Table 2. Energy gap of some solids
Material	Eg (eV)
HgGaInS4	2.41
Zn5In2S8	2.84
CuGa0.95In0.05S2	2.41
La2Ni2In	0